Reported measurements

BaTaS3 (P63/mmc) | measured | unit cell a = 6.846 Å, c = 5.744 Å, 23.31 Å³ per atom
C10H5ClF2N2OS (P-1, 296 K) | measured | unit cell 12.41 Å³ per atom
BaMnO4 (Pnma) | measured | unit cell a = 9.065 Å, b = 5.472 Å, c = 7.304 Å, 15.10 Å³ per atom
AgBr (Fm-3m) | measured | unit cell a = 5.774 Å, 24.07 Å³ per atom
InH9N3Cl3 (P-1, 293 K) | measured | unit cell 12.14 Å³ per atom
LaGe (Pnma, polycrystal) | measured | unit cell a = 8.467 Å, b = 4.13 Å, c = 6.11 Å
CrH (Fm-3m, powder, 8 K) | measured | unit cell a = 3.854 Å
TiPt8 (I4/mmm) | measured | unit cell a = 8.312 Å, c = 3.897 Å
Cu2Cd0.983Sn0.928Ga0.014Se3.80 (I-42m, 295 K) | measured | unit cell a = 5.828 Å, c = 11.406 Å
Li3VO4 (Pmn21, powder) | measured | unit cell a = 6.336 Å, b = 5.456 Å, c = 4.96 Å
Sr3Sn13Rh4 (Pm-3n) | measured | unit cell a = 9.801 Å, 23.54 Å³ per atom
C18H12F6N2 (P-1, 90 K) | measured | unit cell a = 9.616 Å, b = 9.852 Å, c = 18.004 Å
BaCO3 (Pnma) | measured | unit cell a = 6.434 Å, b = 5.315 Å, c = 8.904 Å, 15.22 Å³ per atom
CrMnFeCoNi (Fm-3m) | measured | unit cell a = 3.597 Å
Rb7Au5O2 (Immm) | measured | unit cell a = 5.685 Å, b = 9.328 Å, c = 16.647 Å, 31.53 Å³ per atom
UTlF5 (P21/c) | measured | unit cell 16.48 Å³ per atom